Measured properties

[lab-measured] LaScO3 (Pnma): Apparent activation energy of oxygen diffusion in LaScO3 with 4% of the La replaced by Sr (oxygen-deficient), lowered from 2.7 eV in undoped LaScO3: value = 1.3 eV
[lab-measured] GaSe (P63/mmc): Hole-trap level attributed to the first charge state (0/-1) of the Ga vacancy, as a thermal activation energy measured upward from the valence band maximum, in electron-irradiated GaSe: value = 0.23 eV
[lab-measured] Ni (Fm-3m): Formation enthalpy of a single Ni vacancy in fcc nickel (positive: energy cost of creating one vacancy), ±0.07 eV: value = 1.73 eV
[lab-measured] Si (Fd-3m): Height of the gold donor level (+/0) above the valence band edge in Au-doped Si, as the enthalpy for exchanging a hole with the valence band: value = 0.35 eV
[lab-measured] NaBr (Fm-3m): Photon energy of the A absorption band of dilute Pb2+ dopant ions in NaBr (6s2 1S0 to 6s6p 3P1), the lowest absorption band that lead adds below the host's absorption edge; the band's own energy, not a shift; Pb amount and temperature not stated: value = 4.08 eV
[lab-measured] InSb (F-43m): Bowing parameter c of the direct (Gamma) band gap of AlxIn1-xSb at room temperature, fitted for x = 0 to 0.52, in Eg(x) = (1-x)Eg(InSb) + x Eg(AlSb) - c x(1-x), with Eg(InSb) = 0.175 eV and the AlSb direct gap fixed at 2.300 eV; positive c means the gap lies below the linear interpolation: value = 0.32 eV
[lab-measured] TiH2 (Fm-3m): Effective activation enthalpy for deuterium diffusion in the deuteride TiD1.98, where 1% of the tetrahedral D sites are vacant; a diffusion barrier, not a vacancy formation energy: value = 0.67 eV
[lab-measured] Si3N4 (I-43d, powder): Band gap of Si3N4 in the spinel structure (gamma phase, Fd-3m) from soft X-ray spectra; the value of the end phase itself, not a difference from I-43d: value = 4.85 eV
[lab-measured] In2O3 (Ia-3): Activation energy for diffusion of dilute interstitial hydrogen (H+ bound to O, not H on an O site) in In2O3, from diffusivities at 165 K and 723 K: D = 1.1e-5 cm2/s exp(-0.48 eV/kT): value = 0.48 eV
[lab-measured] NaH (Fm-3m): Activation energy of deuterium tracer diffusion in NaH (positive barrier), which the authors tentatively ascribe to neutral hydrogen vacancies; the overall activation energy of diffusion, not separated into vacancy formation and migration: value = 1 eV
[lab-measured] AlFe (Pm-3m): Binding enthalpy of a third Fe-sublattice vacancy to the complex of two vacancies and a trace In atom on an Al site in B2 FeAl (positive means attraction): value = 0.15 eV
[lab-measured] CeO2 (Fm-3m): Activation energy of the electronic conductivity of CeO2 with 0.8% of Ce replaced by Nb donors (Ce0.992Nb0.008O2-δ), at 873-1173 K and an oxygen pressure of 1e-4 bar; positive = conductivity rises on heating: value = 0.29 eV
[lab-measured] SrTe (Fm-3m, 300 K): Change in the lowest direct optical gap of SrTe across the pressure-induced transition from rock salt (B1) to CsCl type (B2), B2 minus B1 (negative: the gap drops discontinuously, by about 1 eV), at 300 K: value = -1 eV
[lab-measured] GaCuSe2 (I-42d): Bowing of the band-edge (A exciton) energy of bulk CuAl(x)Ga(1-x)Se2 crystals, as the coefficient c in E = x E(CuAlSe2) + (1-x) E(CuGaSe2) + c x(1-x); negative means the gap lies below the straight line between the end members: value = -0.28 eV
[lab-measured] In2O3 (Ia-3, film): Dipole-allowed optical absorption onset (above the forbidden fundamental gap) of a nearly relaxed 420 nm (111) film, about +0.4% in plane and -0.3% along [111] (positive is tensile); the reference for a 35 nm film at about +1.3% in plane, which gives 3.48 eV: value = 3.56 eV
[lab-measured] GaP (F-43m): Position of the Cr2+/Cr+ double-acceptor level (-/2-) of dilute substitutional Cr on the Ga site in GaP (Clerjaud's value, regarded as tentative); positive means above the valence-band maximum: value = 1.85 eV